Energy gap
- PbSnS3: 1.05 eV
- Cs2SnS14: 2.44 eV
- Na4SnS4: 3.25 eV
- Tl2Sn(AsSe3)2: 1.08 eV
- Bi2Sn2O7: 2.75 eV
- Rb2Sn2S8: 2.16 eV
- CeIrSn: 0 eV
- La2Au3Sn6: 0 eV
- SrZnSnS4: 2.83 eV
- SnS: 1.08 eV